{"formula": "C6H6O4N2S (P21, 273 K)", "source": "lab-measured", "unit cell": "10.79 Å³ per atom"}